Laboratory data

| compound | shear modulus [GPa], experimental |
|---|---|
| KF (Fm-3m) | 16 |
| CaSnO3 (Pnma, powder) | 88 |
| PbSe (Fm-3m) | 26 |
| Ti0.048Mo0.946C0.006 (Im-3m, 295 K) | 120 |
| Ho2O3 (Ia-3, extrapolated to zero porosity, at room temperature, by sonic resonance, on a polycrystal) | 66 |
| Ti3AlC2 (P63/mmc, 295 K) | 124 |
| Fe0.696Mn0.290C0.014 (Fm-3m, fcc austenite (gamma), 300 K) | 65 |
| LaAl0.25Ni4.75 (P6/mmm, 0 K) | 60 |
| Yb (Fm-3m) | 9.9 |
| BaSO4 (Pnma, 295 K) | 23 |
| Mo0.947Ti0.046C0.006 (Im-3m, 295 K) | 120 |